{"formula": "Sn (I41/amd, film, 20 nm, 110 K): Vibrational entropy of β-Sn minus that of diamond-structure α-Sn at 110 K, from the measured phonon densities of states of one 20 nm film before and after it transformed (3.2 ± 0.3 against 2.4 ± 0.3 kB per atom; positive = β-Sn higher)", "source": "experimental", "value [kB per atom]": 0.8}